Po (Pm-3m, 298 K) | measured | linear thermal expansion coefficient 23.5 10⁻⁶/K
MgSiO3 (Pbca, along c, 293 K) | measured | linear thermal expansion coefficient 9.6 10⁻⁶/K
NbC (Fm-3m, polycrystal, 100% dense, 296 to 1273 K) | measured | linear thermal expansion coefficient 7.205 10⁻⁶/K
Zn0.876Cu1.124 (Pm-3m, 293 to 373 K) | measured | linear thermal expansion coefficient 20 10⁻⁶/K
CrPbO4 (P21/c, powder, along b, 275 K) | measured | linear thermal expansion coefficient 15.77 10⁻⁶/K
Mg3Sb2 (P-3m1, powder, trigonal, CaAl2Si2-type, along c, 299 to 770 K) | measured | linear thermal expansion coefficient 24.2 10⁻⁶/K
Y2Si2O7 (C2/m, powder, 293.15 to 1473.15 K) | measured | linear thermal expansion coefficient 4 10⁻⁶/K
Ti2AlC0.5N0.5 (P63/mmc, 298 to 1473 K) | measured | linear thermal expansion coefficient 7.9 10⁻⁶/K
Ag2F (P-3m1, powder, 295 K) | measured | linear thermal expansion coefficient 23 10⁻⁶/K
AlHO2 (Pnma, along b, 300 K) | measured | linear thermal expansion coefficient 7.7 10⁻⁶/K
MgSiN2 (Pna21, powder, along c, 300 K) | measured | linear thermal expansion coefficient 4 10⁻⁶/K
Fe2.92Ge1.02Te2 (P63/mmc, 295 K) | measured | linear thermal expansion coefficient 16.9 10⁻⁶/K
In4Sn3O12 (R-3, ceramic, rhombohedral fluorite-derived M7O12, in the basal plane, 295 to 1628 K) | measured | linear thermal expansion coefficient 7.538 10⁻⁶/K
Mn2Sb0.95Bi0.05 (P4/nmm, tetragonal Cu2Sb-type, in the basal plane, 300 K) | measured | linear thermal expansion coefficient 22 10⁻⁶/K
Ta2AlC (P63/mmc, powder, in the basal plane, 298 to 1073 K) | measured | linear thermal expansion coefficient 9.2 10⁻⁶/K
PtSn4 (Ccce, along a, 298 K) | measured | linear thermal expansion coefficient 12.41 10⁻⁶/K
LaNb0.8As0.2O4 (C2/c, 96% dense, 323 to 429 K) | measured | linear thermal expansion coefficient 9.4 10⁻⁶/K
CsBr (Pm-3m, 295 K) | measured | linear thermal expansion coefficient 47.4 10⁻⁶/K
Hf2SC (P63/mmc, polycrystal, along c, 295 to 873 K) | measured | linear thermal expansion coefficient 7.49 10⁻⁶/K
LiNbO3 (R3c, in the basal plane, 303.15 to 767.15 K) | measured | linear thermal expansion coefficient 17.18 10⁻⁶/K
CoCr2O4 (Fd-3m, 298 to 1173 K) | measured | linear thermal expansion coefficient 7.4 10⁻⁶/K
NdVO4 (I41/amd, powder, zircon type, along c, 303 to 1173 K) | measured | linear thermal expansion coefficient 10.3 10⁻⁶/K
TiC0.9N0.1 (Fm-3m, 298 to 1273 K) | measured | linear thermal expansion coefficient 8.14 10⁻⁶/K
Pr2CuO4 (I4/mmm, powder, along c, 298 to 1123 K) | measured | linear thermal expansion coefficient 9.5 10⁻⁶/K
MgH18SeO13 (P21/c, powder, 250 K) | measured | linear thermal expansion coefficient 36.7 10⁻⁶/K
ThO2 (Fm-3m, 293 to 1473 K) | measured | linear thermal expansion coefficient 9.54 10⁻⁶/K
Zr2Co0.248Ni0.752 (I4/mcm, 303 to 573 K) | measured | linear thermal expansion coefficient 14.3 10⁻⁶/K
ReB2 (P63/mmc, powder, in the basal plane, 300 K) | measured | linear thermal expansion coefficient 4.5 10⁻⁶/K
BaZrO3 (Pm-3m, powder, 250 K) | measured | linear thermal expansion coefficient 5.4 10⁻⁶/K
Ni2SiO4 (Fd-3m, 296 to 973 K) | measured | linear thermal expansion coefficient 9.7 10⁻⁶/K
MgSiN2 (Pna21, polycrystal, 300 K) | measured | linear thermal expansion coefficient 3.82 10⁻⁶/K
Ti2SC (P63/mmc, powder, in the basal plane, 298 to 1073 K) | measured | linear thermal expansion coefficient 8.6 10⁻⁶/K